Laboratory data

[measured] HfMo (Im-3m): unit cell = a = 3.325 Å